Measured properties

[measured] Bi8Te9 (R-3m, powder): unit cell = a = 4.425 Å
[measured] Ba2CuH6O6 (P21/c, 298 K): unit cell = 10.85 Å³ per atom
[measured] LiPt7 (Fm-3m): unit cell = a = 7.725 Å
[measured] AgH8C6BrN2 (P21/c, 293 K): unit cell = 11.34 Å³ per atom
[measured] Al2SiO5 (Pnma): unit cell = a = 7.673 Å, b = 5.768 Å, c = 7.484 Å
[measured] TaTe2 (C2/m): unit cell = 26.32 Å³ per atom
[measured] DyMg2 (P63/mmc, powder, 4 K): unit cell = a = 6.007 Å, c = 9.745 Å
[measured] Al2PbO4 (Ama2): unit cell = a = 8.458 Å, b = 9.234 Å, c = 5.07 Å, 14.14 Å³ per atom
[measured] EuC10 (Im-3): unit cell = a = 10.929 Å, 9.89 Å³ per atom
[measured] YbPt3 (Pm-3m): unit cell = a = 4.045 Å, 16.55 Å³ per atom
[measured] Co3B (Pnma): unit cell = a = 5.221 Å, b = 6.631 Å, c = 4.408 Å, 9.54 Å³ per atom
[measured] MnNiSb (F-43m): unit cell = a = 5.927 Å, 17.35 Å³ per atom